Laboratory data

ZrTiO4 (Pbcn, ceramic, columbite-type (alpha-PbO2), disordered cations, 300 K) by measurement -> unit cell a = 4.795 Å, b = 5.444 Å, c = 5.022 Å
C7H14IN5S2 (Pna21, 110 K) by measurement -> unit cell a = 8.307 Å, b = 11.291 Å, c = 14.86 Å, 12.02 Å³ per atom
H6C5N2O2 (P21/c, 100 K) by measurement -> unit cell 10.01 Å³ per atom
C11H5Cl2N (P-1, 174 K) by measurement -> unit cell 12.57 Å³ per atom
CuMn3As2 (Pnma) by measurement -> unit cell a = 13.067 Å, b = 3.817 Å, c = 7.319 Å
Zn(InTe2)2 (I-4) by measurement -> unit cell a = 6.11 Å, c = 12.22 Å
Sb2TeSe2 (R3m) by measurement -> unit cell a = 4.112 Å, c = 29.495 Å, 28.79 Å³ per atom
C6H8N2O3 (C2/c, 298 K) by measurement -> unit cell a = 18.747 Å, b = 3.813 Å, c = 20.481 Å
Fe3BO5 (Pbam, high-temperature orthorhombic ludwigite, 320 K) by measurement -> unit cell a = 9.465 Å, b = 12.31 Å, c = 3.077 Å
YGaI (P-3m1) by measurement -> unit cell a = 4.179 Å, c = 11.434 Å
Na1.16In1.18Sb0.66O4 (Pnma, 298 K) by measurement -> unit cell c = 11.286 Å
CsYbSe2 (P63/mmc, 298 K) by measurement -> unit cell a = 4.148 Å
MnBiO3 (C2/c, polycrystal, 300 K) by measurement -> unit cell a = 9.541 Å, b = 5.613 Å, c = 9.863 Å
SnS0.903Se0.097 (Pnma) by measurement -> unit cell a = 11.2 Å, b = 3.989 Å, c = 4.33 Å
H8C3S2O4 (P21/c, 173 K) by measurement -> unit cell 10.33 Å³ per atom
N2H12Hg2C6OCl6 (P-1, 150 K) by measurement -> unit cell 13.80 Å³ per atom